Experimental results

| compound | value [K], measured |
|---|---|
| Fe2O3 (R-3c): Approximate temperature up to which the small net (weakly ferromagnetic) moment persists in corundum-type FeVO3, that is Fe2O3 with half of the Fe replaced by V | 445 |
| Sr(CoAs)2 (I4/mmm): Néel temperature of the helical antiferromagnetic order induced by replacing 4% of Co with Ni (undoped SrCo2As2 does not order) | 11.16 |
| YB6 (Pm-3m): Einstein temperature of the low-energy yttrium vibration at 28 kbar, up from 87.4 K at ambient pressure, from Bloch-Grüneisen fits to the measured resistivity | 102 |
| YCo5 (P6/mmm): Ferromagnetic Curie temperature with 10% of the Co replaced by Fe (YCo4.5Fe0.5), up from 930 K in undoped YCo5 | 980 |
| Pt (Fm-3m, polycrystal): Melting temperature of fcc Pt under a pressure of 27 GPa (the temperature itself, not its shift); uncertainty ±150 K | 3260 |
| Ca(FeAs)2 (I4/mmm): Antiferromagnetic (spin-density-wave) ordering temperature, on warming, of undoped CaFe2As2 (x = 0 reference of the CaFe2-xNixAs2 series) | 172 |
| Y2Ir2O7 (Fd-3m, polycrystal): Magnetic ordering temperature of the Ir moments with all Y replaced by In (x = 1, pyrochlore In2Ir2O7); antiferromagnetic, suggested to be all-in-all-out, with a very weak ferromagnetic moment | 55 |
| EuO (Fm-3m, film): Ferromagnetic Curie temperature of EuO films thicker than 40 nm with 4% O vacancies, EuO0.96 (undoped EuO: about 70 K) | 140 |
| TiTe2 (P-3m1, film, 1 layer): Temperature below which (2 x 2) charge-density-wave order sets in, in monolayer TiTe2 with 51% of the Te replaced by Se (uncertainty 5 K; slightly above the 110 K quoted for the Se-free monolayer) | 117 |
| Mn3NiN (Pm-3m, film): Approximate total change of the Néel temperature (non-collinear antiferromagnetic order) across biaxial (001) in-plane strains from -0.25% to +0.25%. It is linear in strain: T_N is lower under in-plane compression (c stretched along [001]) and higher under in-plane tension (c shortened). Epitaxial biaxial strain, not uniaxial stress | 60 |
| MnSi (P213): Helimagnetic ordering temperature of near-stoichiometric MnSi, the reference for antisite-bearing crystals, grown from a Mn(1+x)Si feed with nominal x = 0.01 (evaporation puts stoichiometry near x = 0.015; Mn vacancies 3.5e-5) | 28.9 |
| Al(FeB)2 (Cmmm): Ferromagnetic Curie temperature (lower of two steps, the upper at 205 K) with Mn on 31% of the Fe sites; 275 K without Mn | 150 |
| LaCrSb3 (Pbcm): Upper magnetic transition temperature of single-crystal LaCrSb3 with V on 42% of the Cr sites, into a non-ferromagnetic, possibly glassy state (ferromagnetic below 133 K without V) | 18 |
| U(CoGe)2 (I4/mmm): Curie temperature of UCu2Ge2, the end of the U(Co1-xCux)2Ge2 series with all Co replaced by Cu; ferromagnetic order of uranium moments along c, whereas Cu-free UCo2Ge2 is antiferromagnetic below 175 K | 107 |
| V2O3 (R-3c): Néel temperature of stoichiometric V2O3 (no V vacancies, the reference for the V2-yO3 series): first-order transition on cooling from the corundum paramagnetic metal to the monoclinic antiferromagnetic insulator | 170 |
| SnO2 (P42/mnm, polycrystal): Critical temperature of the miscibility gap of rutile Sn1-xTixO2 (x near 0.5), below which it unmixes into Sn-rich and Ti-rich rutile phases; from a regular-solution fit to measured solubility limits | 1700 |
| CeB6 (Pm-3m): Néel temperature (antiferromagnetic order) of Ce0.82La0.18B6, with 18% of Ce replaced by La, in an applied field of 1.5 T along [110] | 1.69 |
| MgB2 (P6/mmm): Superconducting transition temperature of Mg1-xScxB2 with 27% of the Mg replaced by Sc (nominal x = 0.27), down from 30 K at x = 0.12 | 6 |
| MnSb (P63/mmc, powder): Curie temperature (ferromagnetic order) of nominally stoichiometric MnSb, the highest reported; interstitial Mn lowers it | 587 |
| CrB2 (P6/mmm): Antiferromagnetic Neel temperature of CrB2 grown from boron-rich feed (nominal B/Cr = 2.10, start of ingot; actual defect type and content not measured). Stoichiometric feed gave 86.1 to 88.6 K, with no clear trend in boron content | 88.2 |
| MnNi3 (Pm-3m): Ferromagnetic Curie temperature of MnNi3 with 50% of the Mn replaced by Al | 495 |
| YCo4B (P6/mmm): Curie temperature of YCo4B at ambient pressure, below which the Co moments order ferromagnetically | 378 |
| WC (P-6m2): Temperature of the isochronal annealing stage attributed to carbon vacancies annealing out of hexagonal WC, presumably by long-range migration (a recovery temperature, not a formation energy) | 800 |
| CrO2 (P42/mnm, powder): Néel temperature of the apparently antiferromagnetic order with V replacing 30% of the Cr (undoped CrO2 is ferromagnetic below 396 K) | 18 |